La2Sn2O7
Band gap: 4.5 eV

PtSn4
Band gap: 0 eV

Li2MnSnSe4
Band gap: 2.03 eV

Ca2Sn
Band gap: 0.9 eV

SnSe0.9Te0.1
Band gap: 0.76 eV

ZrNiSn
Band gap: 0.46 eV

CePt2Sn2
Band gap: 0 eV

Li2NiSn3S8
Band gap: 1.35 eV

SnS1.7Se0.3
Band gap: 1.87 eV

K2CdSnS4
Band gap: 2.2 eV